OsSi is characterized by a band gap of 0.34 eV. Another example is Si2Sb2Te5, with a band gap of 0.62 eV. CeCoSi3 is metallic, so its band gap is 0 eV. Eg(Zn4B6O12Se) = 4.42 eV. The conduction band of KEuPSe4 lies 1.88 eV above its valence band. CsCuPSe3 exhibits a band gap of around 2.44 eV.